What is the forbidden gap of Pt2SnU2? It has none, as it is a metal. USb is a metallic conductor, and has no forbidden gap.